Consider CdSnO3, which has a band gap of 3.0 eV.

Take the band gap of SnSe0.9Te0.1 to be around 0.76 eV.

CdSnSBr2 has a band gap of 2.72 eV.

The band gap of Ca3Co4Sn13 is 0 eV, as it is metallic.

Sn2P2Se6 and Ba8Sn4S15 have band gaps of 1.73 and 2.31 eV, respectively.